The valence and conduction bands of Ba2Hf0.96Zr1.04S6 are separated by 1.92 eV. It takes around 1.94 eV to lift an electron across the bandgap of Er₂Ti₂S₂O₅.